Titanium diselenide (TiSe2)'s band gap is 0.08 eV.

La4Ti3O12 is characterized by a band gap of 3.9 eV.

For CeTiGe, the band gap is zero.

Ti3Ir is a metal, with no band gap.

Sr0.93La0.07TiO3 exhibits a band gap of 3.15 eV.

What is the band gap of lithium hexatitanate (Li2Ti6O13)? It is 3.52 eV.